Table 7. Band gap of some solids
Material	$E_g$ (eV)
LaRhGe₃	0
MgGeP₂	2.0
Er(FeGe)₂	0
CsSn0.66Ge0.34Br3	1.9